Table 3. Band gap of some solids
Material	E_g (eV)
bismuth(III) oxyiodide (BiOI)	1.79
Bi4B2O9	3.02
Ba2LaBiO6	1.6
cesium bismuthide (Cs3Bi)	0.5
BGO (Bi4Ge3O12)	4.1
BiLi	0
AgBiSeO	0.95
bismuth(III) oxybromide	2.75
Bi2Te1.6S1.4	0.2
Rb3Bi2Br9	2.62